With a band gap of around 0.38 eV, Ge0.825Sn0.175 is a narrow-gap material.

Ce3Sn is a metal, with no band gap.

For Cu2BaSnS4, the band gap is 1.95 eV.

KSnSb is a semiconductor. Its band gap is 0.54 eV.